NaScTe2 and Cs2NaY0.997Ce0.003Br6 have gaps of 1.2 and 6.16 eV, respectively.